E_g(TmSbPd) = 0.09 eV.

The accepted value for the forbidden gap of TiIrSb is 2.4 eV.